BaLa4Ti4O15 is characterized by a band gap of around 3.85 eV. Eg(Ba2As2S5) = 2.02 eV.